CeCuAl3 is metallic, so its bandgap is 0 eV.

Al2CdSe4 is a semiconductor. Its bandgap is 2.95 eV.

Zr4Al3 is a metallic conductor, and has no bandgap.

Copper(I) tetrabromoaluminate (CuAlBr4) is known to have a bandgap of 4.39 eV.